Measured properties

composition, source, thermal conductivity [W/(m K)]
"Mg2Ge (Fm-3m, 300 K)", experimental, 6.28
"VCu3Se4 (P-43m, 295 K)", experimental, 4.27
"Ca(HO)2 (P-3m1, in the basal plane, 298 K)", experimental, 16.1
"AlN (P63mc, along c, 295 K)", experimental, 321
"LaCuSeO (P4/nmm, polycrystal, 90.4% dense, 295 K)", experimental, 3.06
"Cu3SbSe4 (I-42m, polycrystal, 300 K)", experimental, 2.91
"Cs2Pb(ICl)2 (I4/mmm, 300 K)", experimental, 0.45
"FeCuO2 (R-3m, 301 K)", experimental, 8.6